{"formula": "H11C5N (P21/c, 150 K)", "source": "measured", "unit cell": "8.03 Å³ per atom"}
{"formula": "RbTh2Se6 (Immm, 173 K)", "source": "measured", "unit cell": "a = 4.203 Å, b = 5.635 Å, c = 22.471 Å"}